Laboratory data

formula	ordered moment (measured) [μB]
SrMnGe (P4/nmm, powder, for Mn)	3.29
YFe9.5Mo2.5 (I4/mmm, for Fe, 6 K)	0.9
TbNi2B2C (I4/mmm, give or take 0.28, in a squared-up spin-density wave, at 1.7 K, by neutron diffraction, on a polycrystal, for Tb)	7.78
KMnSb (P4/nmm, powder, for Mn, 11 K)	4.1
GdGa (Cmcm, powder, for Gd, 3.6 K)	6.7
FeHO2 (Pnma, at 15 K, by neutron diffraction, on a powder, for Fe)	4.45
EuO0.96 (Fm-3m, film, 5.2 nm, for Eu, 5 K)	6.99
Ca3Ru2O7 (Cmc21, orthorhombic bilayer Ruddlesden-Popper, for Ru)	1.95